ZnTm₂S₄ is a wide-gap material whose band gap is 3.6 eV.

TmCrO₃ has a band gap of about 3.29 eV.

Lu0.5Tm0.5VO4 exhibits a band gap of around 3.66 eV.

What is the band gap of B₄Ir₄Tm? It has none, as it is a metal.